Bandgap
- CsBaAsS4: 2.91 eV
- CsCdTmTe3: 2.01 eV